Values from experiment

Measurements on K3CrO8 (I-42m, powder, at 589 nm, in the basal plane) yield a refractive index of 1.8.
Measurements on AlN (P63mc, at 589 nm, in the basal plane) yield a refractive index of 2.1.
Measurements on C2N2 (Pbca, film, at 670 nm, 100 K) yield a refractive index of 1.5.
Measurements on TlGaS2 (C2/c, at 700 nm, in the basal plane, 300 K) yield a refractive index of 2.6.
By experiment, one obtains for K2CuCl4(H2O)2 (P42/mnm, at 589 nm, in the basal plane) a refractive index of 1.6.
Measurements on MnCl2(H2O)2 (C2/m, at 589 nm, greatest principal value) yield a refractive index of 1.7.
By experiment, one obtains for Al0.8Sc0.2N (P63mc, film, at 1550 nm, wurtzite, in the basal plane) a refractive index of 2.1.
Measurements on AsS (P21/c, at 589 nm, least principal value) yield a refractive index of 2.5.
Measurements on Lu2O3 (Ia-3, at 589.3 nm) yield a refractive index of 1.9.
Measurements on Na2SO3 (P-3, powder, at 589 nm, along c) yield a refractive index of 1.5.
By experiment, one obtains for CoCO3 (R-3c, at 589 nm, in the basal plane) a refractive index of 1.9.
Measurements on Sr0.477Ca0.523SiO3 (C2/c, at 589 nm, least principal value) yield a refractive index of 1.6.